The energy gap is 0.61 eV for Ge0.946Sn0.054, 0 eV for Nb4Sn, 1.79 eV for SnS1.62Se0.38, 0 eV for Zr3Sn, 0 eV for Mn3Sn, 1.08 eV for SnS, 3.5 eV for Nd2Sn2O7, 0.49 eV for HfNiSn, 1.21 eV for Cu2.05Mn0.98Sn0.99Se4 and 2.0 eV for Li2ZnSnSe4.